The forbidden gap in K2Ti6O13 amounts to approximately 3.5 eV.

The forbidden gap of CsMg0.25W1.75O6 is 3.5 eV.

Lu2SiO5 is an insulator. Its forbidden gap is approximately 6.6 eV.

How wide is the forbidden gap in SnO2? It's 3.6 eV.